For AgIn₂, the gap is zero.

How wide is the gap in CsAgCl₂? It's 4.17 eV.

Cs₂BiAgBr₆ is a semiconductor whose gap is 2.19 eV.

Sr₃Sc₂Ag₂Se₂O₅ has a gap of approximately 2.4 eV.